Hg0.316Cd0.684Se
Gap: 1.03 eV

CdGa2Se4
Gap: 2.43 eV